| Crystal | E_g (eV) |
|---|---|
| Ba3Lu4O9 | 5.64 |
| Ba4Ga4SnSe12 | 2.16 |
| Sr0.98Ba0.02SnO3 | 3.97 |
| Ba2Ti2Fe2As4O | 0 |
| BaCr2As2 | 0 |
| BaHgSnS4 | 2.77 |